BiAgOS's band gap is approximately 1.5 eV.

Bi₆Tl₃ is a metal, with no band gap.

For C₂₄H₆₆N₆O₃Bi₃I₁₇, the band gap is 1.59 eV.

HoBi has a band gap of 0 eV. It is a metal.